Experimental results

- RbTiPO5 (Pna21, at 1064 nm): birefringence (measured) 0.0884
- SiC (R3m, 15-layer polytype, at 584 nm): birefringence (measured) 0.0474
- MoSe2 (P63/mmc, at 1550 nm, layered, uniaxial, optically negative): birefringence (measured) 1.44
- MoH2Te2O8 (I-4, at 546 nm, tetragonal I-4): birefringence (measured) 0.528
- MnF2 (P42/mnm, at 632 nm): birefringence (measured) 0.029
- SiC (R3m, 39-layer polytype, at 584 nm): birefringence (measured) 0.0408